Reported measurements

| compound | bulk modulus [GPa], measured |
|---|---|
| NaAlSi3O8 (P-1) | 60 |
| I (Cmce, give or take 0.5, by x-ray diffraction under compression, on a single crystal) | 8.1 |
| CePt3Si (P4mm, powder) | 128 |
| Ta0.096W0.904 (Im-3m, 298 K) | 297.7 |
| Fe3N1.1 (P6322) | 172 |
| AgGaTe2 (I-42d, by x-ray diffraction under pressure, on a powder) | 41.2 |
| CdTe (F-43m, powder, zincblende) | 42 |
| TiB2 (P6/mmm, 300 K) | 250 |
| CaMgSi2O6 (C2/c, monoclinic clinopyroxene, 300 K) | 104.1 |
| ZrW2O8 (P213, alpha, cubic, 300 K) | 74.5 |
| V15Ti (Im-3m) | 163 |
| CrSBr (Pmmn, with a fitted pressure derivative of 12.6, at room temperature, by x-ray diffraction under pressure, on a powder) | 17.1 |
| Ge2Sb2Te5 (Fm-3m) | 41 |
| YS (Fm-3m) | 96.9 |
| Yb2Sn2O7 (Fd-3m, polycrystal) | 192 |
| OsB2 (Pmmn) | 365 |
| Eu2O3 (C2/m, powder) | 140 |
| CaGeO3 (Pnma) | 194.6 |
| GdMnO3 (Pnma, powder, orthorhombic perovskite) | 170 |
| Fe4O5 (Cmcm) | 190 |
| RbI (Fm-3m) | 11.1 |
| Ca3AlSb3 (Pnma, polycrystal, 300 K) | 39.1 |
| FeS2 (Pa-3, 295 K) | 142.7 |
| SiN2 (Pa-3) | 354 |